Consider ZnSb, which has a band gap of around 0.56 eV.

K₂ZnTe₂ is a semiconductor whose band gap is 3.0 eV.

ZnMn₂O₄ and Cu1.92Zn0.98Ge0.18Si0.85Se4 have band gaps of 1.7 and 1.95 eV, respectively.